Measured properties

Q: What unit cell has been measured for Pa (I4/mmm, polycrystal, 303 K)?
A: a = 3.931 Å, c = 3.248 Å.

Task: give the experimental result for ThAu2 (P6/mmm).
Answer: unit cell a = 4.747 Å, c = 3.421 Å, 22.25 Å³ per atom

Task: give the experimental result for LuMnSi (Pnma).
Answer: unit cell a = 6.82 Å, b = 3.962 Å, c = 7.839 Å, 17.65 Å³ per atom

Q: What unit cell has been measured for C7H8AgN3O4 (P-1, 173 K)?
A: 9.93 Å³ per atom.

Q: What unit cell has been measured for BaSrFe4O8 (P-31m)?
A: a = 5.446 Å, c = 8.082 Å, 14.83 Å³ per atom.

Task: give the experimental result for UCoGa5 (P4/mmm).
Answer: unit cell a = 4.236 Å, c = 6.728 Å

Task: give the experimental result for C3NS2Cl (P21/c, 293 K).
Answer: unit cell 16.90 Å³ per atom

Q: What unit cell has been measured for SbBrO2F6 (P2/c, 100 K)?
A: 15.33 Å³ per atom.

Q: What unit cell has been measured for HgCl2 (Pnma)?
A: a = 12.776 Å, b = 5.986 Å, c = 4.333 Å.

Task: give the experimental result for MoS0.6Se1.4 (P63/mmc).
Answer: unit cell c = 12.81 Å

Task: give the experimental result for AsS (P21/c, 293 K).
Answer: unit cell 24.94 Å³ per atom

Task: give the experimental result for SrVSeO5F (Pbca, 293 K).
Answer: unit cell a = 8.028 Å, b = 12.927 Å, c = 9.782 Å, 14.10 Å³ per atom

Task: give the experimental result for MnN (I4/mmm, powder).
Answer: unit cell a = 2.994 Å, c = 4.175 Å

Q: What unit cell has been measured for PuCl3 (P63/m)?
A: a = 7.38 Å, c = 4.238 Å, 24.99 Å³ per atom.

Task: give the experimental result for Nd3GdAl4O12 (Pnma, 295 K).
Answer: unit cell c = 5.311 Å

Task: give the experimental result for IO2 (P21/c, 298 K).
Answer: unit cell 16.22 Å³ per atom

Q: What unit cell has been measured for Na2LiP3H8O13 (P-1)?
A: 10.72 Å³ per atom.

Task: give the experimental result for Cs3NbSe4 (Pnma, 293 K).
Answer: unit cell a = 10.293 Å, b = 11.909 Å, c = 10.252 Å, 39.27 Å³ per atom

Q: What unit cell has been measured for Eu3.04Ca5.96In8Ge7.77Sn0.23 (Pmmn, orthorhombic, Eu2.94Ca6.06In8Ge8 type, 300 K)?
A: a = 36.963 Å, b = 4.518 Å, c = 7.516 Å.

Task: give the experimental result for Bi3Te2S (P-3m1).
Answer: unit cell a = 4.304 Å, c = 23.475 Å

Task: give the experimental result for RuO2 (P42/mnm, powder, rutile, 300 K).
Answer: unit cell a = 4.497 Å, c = 3.102 Å

Task: give the experimental result for SrSi2 (I41/amd).
Answer: unit cell a = 4.429 Å, c = 13.842 Å, 22.63 Å³ per atom

Q: What unit cell has been measured for C6H3OCl3 (P21/c, 150 K)?
A: 13.76 Å³ per atom.

Task: give the experimental result for Ce2H8S3O16 (P21/c, 293 K).
Answer: unit cell 10.97 Å³ per atom